{"formula": "FeSi (P213, polycrystal): Critical Mn fraction x in Fe1-xMnxSi above which the narrow-gap insulator FeSi becomes a hole-doped metal, from the low-temperature conductivity in zero magnetic field (uncertainty 0.003)", "source": "measured", "value [Mn fraction x of Fe sites]": 0.028}